Laboratory data

formula	formation enthalpy (measured) [kJ/mol]
BaH2O2 (P21/c)	-946.5
MnO2 (P42/mnm, powder, 298.15 K)	-521.3
SnSe (Pnma, 298 K)	-83.27
La2O3 (P-3m1, powder, 298.15 K)	-1792